Laboratory data

## HoPt2Al3 (Cmmm, polycrystal, 295 K)
Experimental results
unit cell: a = 10.793 Å, b = 18.695 Å, c = 4.136 Å